Gap
- LaNi: 0 eV
- lanthanum copper oxytelluride: 2.31 eV
- LaRh5: 0 eV
- La4Re6O19: 0 eV